Some typical values of the band gap are 2.22 eV for Ba₂ZnCu₂(SeO)₂, 2.8 eV for Y₃Fe₅O₁₂, 3.05 eV for CeClO and 3.88 eV for RbLaTa₂O₇.